| Crystal | Band gap (eV) |
|---|---|
| PbFe0.5Nb0.5O3 | 2.67 |
| Ba3Zn6(TeO6)(Si2O7)2 | 4.4 |